Some typical values of the bandgap are 1.99 eV for PrFeO3 and 1.54 eV for Fe2SiS4.